Going from strontium orthoplumbate (Sr2PbO4) to holmium(III) oxide, the forbidden gap rises from 1.75 eV to 5.3 eV. The forbidden gap is 3.0 eV in TiO2 (rutile), against 1.91 eV in potassium trivanadate (KV3O8). ScV0.6P0.4O4 has a 3.2 eV forbidden gap. The forbidden gap of K3Ta3B2O12 is about 4.0 eV.